Cu₂PHO₅
Energy gap: 3.2 eV

H₂
Energy gap: 15.0 eV

KH₃(SeO₃)₂
Energy gap: 4.88 eV

Ba1.8H2.6I
Energy gap: 3.1 eV

Ca₅Bi₂(NH)₂
Energy gap: 0.94 eV

C₃H₇NO₂S
Energy gap: 4.68 eV

Mn₂As₄H₃₂S₁₆N₈
Energy gap: 2.31 eV

C₃₀H₃₈N₂O₂S₂
Energy gap: 2.52 eV

Ba1.812H2.618Br
Energy gap: 3.1 eV

C₁₆H₂₂Cl₆F₂N₂Sn
Energy gap: 4.24 eV